Cr₅Si₃ is a metal, with no bandgap.

The accepted value for the bandgap of magnesium silicon nitride is about 5.6 eV.

Mn₁₅Si₂₆ exhibits a bandgap of 0.7 eV.

What is the bandgap of lanthanum disilicide (LaSi₂)? It has none, as it is a metal.

Ag₂In₂SiSe₆ and triboron silicide (SiB₃) have bandgaps of 1.68 and 2.0 eV, respectively.